The energy gap is 0.97 eV for SnSe0.67S0.3I0.03, 1.75 eV for BiOBr0.125I0.875, 1.5 eV for Ag0.65Bi0.45I2, 3.32 eV for Cs2SnI0.43Cl5.57, 0.9 eV for AuTeI, 2.71 eV for InI₃ (P21/c), 1.11 eV for Ag₃SI (β), 1.55 eV for Sn2SbS1.5Se0.5I3, 1.65 eV for CsSnIBr₂ and 0.7 eV for VI₃.